The bandgap of Bi₆Tl₃ is 0 eV, as it is metallic.

The accepted value for the bandgap of TlPb₂Br₃I₂ is around 2.53 eV.

Tl₂Te₃ possesses a bandgap of around 0.7 eV.

TlNi₂S₂ is a metal, with no bandgap.

The bandgap in Tl₂O₃ amounts to around 1.4 eV.

Tl₄SnSe₄ is a semiconductor whose bandgap is approximately 1.5 eV.

The conduction band of CsTl0.84Cl3 lies about 2.5 eV above its valence band.

Another example is TlHgCl₃, with a bandgap of 2.74 eV.

Zr₃Tl has no bandgap: it is a metal.

How wide is the bandgap in TlInSe₂? It's 1.21 eV.